Laboratory data

composition & method & unit cell \\
\hline
Cu4NiSi2S7 (C2) & experiment & b = 5.313 Å \\
LaAgP4O12 (P21/c) & experiment & 13.50 Å³ per atom \\
Mn(BiTe2)2 (R-3m) & experiment & a = 4.328 Å, c = 40.912 Å \\
C15H15Cl5Cu5N3S3 (Cm, 298 K) & experiment & 12.72 Å³ per atom \\
C8H9ClN4O (P-1, 120 K) & experiment & 9.90 Å³ per atom \\
Y0.2Sc0.8PO4 (I41/amd, xenotime (zircon-type) tetragonal, 300 K) & experiment & a = 6.642 Å, c = 5.836 Å \\
LaY2Ni9 (R-3m) & experiment & a = 5.034 Å, c = 24.507 Å \\
Li3NdBi2 (P-3m1, 200 K) & experiment & a = 4.66 Å, c = 7.422 Å, 23.26 Å³ per atom \\
Ti5.032Si2.592Al0.376 (P63/mcm) & experiment & a = 7.47 Å, c = 5.161 Å \\
HoFe4Cu3O12 (Pn-3, 100 K) & experiment & a = 7.296 Å, 9.71 Å³ per atom \\
YInAg2 (Fm-3m) & experiment & a = 6.914 Å, 20.66 Å³ per atom \\
Sr2Ni0.6Zn0.4TeO6 (C2/m) & experiment & b = 5.593 Å \\
NdAuAs2 (P4/nmm, powder) & experiment & a = 4.079 Å, c = 10.19 Å \\
CrHO2 (Pnma, powder) & experiment & b = 2.974 Å \\
K2ErN5O15 (P21/c) & experiment & 14.36 Å³ per atom \\
BaCd2As2 (P-3m1, powder) & experiment & c = 7.693 Å \\
CuMoO4 (P-1) & experiment & a = 4.737 Å, b = 4.872 Å, c = 5.864 Å \\
KCuO2 (Cmcm, powder) & experiment & c = 5.412 Å \\
BaV2P4O14 (C2/c) & experiment & 12.52 Å³ per atom \\
PbTe (Fm-3m, rocksalt, 150 K) & experiment & a = 6.442 Å \\
C19H19NO2 (P-1, 173 K) & experiment & 9.87 Å³ per atom \\
In1.014Pd0.812Au0.172 (Pm-3m) & experiment & a = 3.234 Å \\
HoInAu (P-62m) & experiment & a = 7.683 Å, c = 3.877 Å, 22.02 Å³ per atom \\
Bi2Te2.67Se0.3Cl0.03 (R-3m) & experiment & a = 4.354 Å, c = 30.297 Å \\